GeS exhibits a bandgap of around 1.65 eV. What is the bandgap of CoGeTe? It is 0.6 eV. LaCoGe₃ has a bandgap of 0 eV. It is a metal. The valence and conduction bands of GeS0.15Se0.85 are separated by 1.21 eV. V₅Ge₃ is a metallic conductor, and has no bandgap. The bandgap of GePtYb is 0 eV, as it is metallic. For Cr₂GeC, the bandgap is zero. It takes about 2.46 eV to lift an electron across the bandgap of K₄GeSe₄. Take the bandgap of BeGeN₂ to be about 4.9 eV. SrGe₃ is a metallic conductor, and has no bandgap.